KIO₃ ($E_g$ = 4.02 eV) is a wide-gap material.

For K₇NbAs₄, $E_g$ = 1.8 eV.

It takes 1.8 eV to lift an electron across the band gap of KP₁₅.

KHg₂ is metallic, so its band gap is 0 eV.

K has a band gap of 0 eV. It is a metal.

KBi₃S₅ has a band gap of approximately 1.26 eV.